Dilithium peroxide and LiH3(SeO3)2 have gaps of 3.0 and 4.9 eV, respectively.